- Sc(Al2Fe)4 (I4/mmm, powder, 4 K): Approximate ordered Fe moment at 4 K (the moment itself, not a change) in Sc1.1Fe3.9Al8, where excess Sc replaces 2.5% of the Fe on the 8f site of ScFe4Al8 (Sc-on-Fe antisites; incommensurate double-cycloid order): value (measured) 0.9 muB per Fe atom